Table 7. Energy gap of some solids
Material	E_g (eV)
Ag6PS5Cl	2.01
AgBi	0
Na0.3K0.7Ag2PS4	2.89
Ag3SbS3	1.8
Sr3Sc2Ag2Se2O5	2.4
Ag	0